Al0.2Ga1.8O3 is characterized by a band gap of 4.79 eV.

Another example is aluminium selenide, with a band gap of 3.1 eV.

Al0.4Ga0.6Sb has a 1.16 eV band gap.

Another example is Y4AlSiNO8, with a band gap of approximately 4.56 eV.

Take the band gap of dialuminum tritelluride to be around 2.5 eV.

The band gap in Si4Al2O2N6 amounts to 6.2 eV.

CuAl0.75Ga0.25O2 is characterized by a band gap of around 3.17 eV.

What is the band gap of Zr3Al3C5? It has none, as it is a metal.

ThNi2Al3 has no band gap: it is a metal.

What is the band gap of MoAl3? It has none, as it is a metal.